Cu3PSe4 (Pmn21, 295 K) | lab-measured | hole mobility 10 cm²/(V s)
Yb(ZnSb)2 (P-3m1, polycrystal, 1.5e+20 carriers per cm³, Hall, 300 K) | lab-measured | hole mobility 130 cm²/(V s)
CuGaTe2 (I-42d, Hall, 295 K) | lab-measured | hole mobility 90 cm²/(V s)
RuPdSb6 (Im-3, 1e+20 carriers per cm³, Hall, 295 K) | lab-measured | hole mobility 40 cm²/(V s)
BaSi2 (Pnma, film, 500 nm, 2e+17 carriers per cm³, Hall, 295 K) | lab-measured | hole mobility 112 cm²/(V s)
CuBiTeO (P4/nmm, polycrystal, 6.9e+19 carriers per cm³, Hall, 295 K) | lab-measured | hole mobility 13 cm²/(V s)
Ge (Fd-3m, 295 K) | lab-measured | hole mobility 1900 cm²/(V s)
Ti2O3 (R-3c, Hall, 295 K) | lab-measured | hole mobility 5 cm²/(V s)
Sm2SbO2 (I4/mmm, polycrystal, 4.8e+19 carriers per cm³, Hall, 300 K) | lab-measured | hole mobility 0.271 cm²/(V s)
ScCuO2 (R-3m, 3-layer polytype, film, 4.5e+16 carriers per cm³, in the basal plane, Hall, 295 K) | lab-measured | hole mobility 0.14 cm²/(V s)
C (Fd-3m, drift, 295 K) | lab-measured | hole mobility 2534 cm²/(V s)
BeTe (F-43m, film, 75 nm, 1e+19 carriers per cm³, Hall, 295 K) | lab-measured | hole mobility 34 cm²/(V s)
Ca3(CoO3)2 (R-3c, polycrystal, 1.4e+16 carriers per cm³, Hall, 300 K) | lab-measured | hole mobility 0.375 cm²/(V s)
Bi0.5Sb1.5Te3 (R-3m, 1.3e+19 carriers per cm³, Hall, 295 K) | lab-measured | hole mobility 423 cm²/(V s)
Cs3Sb2I9 (P-3m1, drift, 295 K) | lab-measured | hole mobility 0.14 cm²/(V s)
LuBiPd (F-43m, 2.8e+19 carriers per cm³, Hall, 300 K) | lab-measured | hole mobility 573 cm²/(V s)
Sb1.85In0.15Te3 (R-3m, 3e+19 carriers per cm³, Hall, 300 K) | lab-measured | hole mobility 156 cm²/(V s)
In4Te3 (Pnnm, 2e+14 carriers per cm³, Hall, 295 K) | lab-measured | hole mobility 336 cm²/(V s)
Zn3As2 (I41/acd, 295 K) | lab-measured | hole mobility 10 cm²/(V s)
Bi2TeI (R-3m, 8.1e+20 carriers per cm³, in the basal plane, Hall, 295 K) | lab-measured | hole mobility 2.3 cm²/(V s)
Ge2Bi2Te5 (P-3m1, in the basal plane, Hall, 300 K) | lab-measured | hole mobility 12 cm²/(V s)
AgP2 (P21/c, polycrystal, Hall, 295 K) | lab-measured | hole mobility 51 cm²/(V s)
Al1.03V0.97Fe2 (Fm-3m, 1.2e+21 carriers per cm³, Hall, 300 K) | lab-measured | hole mobility 40.2 cm²/(V s)
SnTePbSe (Fm-3m, Hall, 295 K) | lab-measured | hole mobility 160 cm²/(V s)
ZnSb0.994Ge0.006 (Pbca, 1.6e+19 carriers per cm³, Hall, 295 K) | lab-measured | hole mobility 213 cm²/(V s)
Cu2GeSe3 (Imm2, polycrystal, 7.9e+17 carriers per cm³, Hall, 295 K) | lab-measured | hole mobility 27.64 cm²/(V s)
WSe2 (P63/mmc, 4.3e+16 carriers per cm³, in the basal plane, Hall, 295 K) | lab-measured | hole mobility 178 cm²/(V s)
Cu2Ga0.07Ge0.93Se3 (Imm2, 1.1e+21 carriers per cm³, Hall, 295 K) | lab-measured | hole mobility 4.37 cm²/(V s)
GeTe (R3m, 300 K) | lab-measured | hole mobility 150 cm²/(V s)
SiSbTe3 (R-3, polycrystal, 5.6e+19 carriers per cm³, Hall, 295 K) | lab-measured | hole mobility 60 cm²/(V s)
CoCu2SnS2Se2 (I-42m, 97% dense, 4.2e+18 carriers per cm³, Hall, 298 K) | lab-measured | hole mobility 7.1 cm²/(V s)
Ba0.995Ca2.985Na0.02Mg8Bi7.92 (P-3m1, 2.5e+19 carriers per cm³, Hall, 295 K) | lab-measured | hole mobility 169 cm²/(V s)